Going from Hg0.316Cd0.684Se to CdLa2O2Se2, the band gap rises from 1.03 eV to 3.3 eV. Consider Cd0.908Zn0.092Te, which has a band gap of about 1.56 eV. E_g(Cs2CdGe3S8) = 3.38 eV. The valence and conduction bands of Ca5Sb2(NH)2 are separated by 1.88 eV. The band gap in Ca12Al14O33 amounts to 7.0 eV.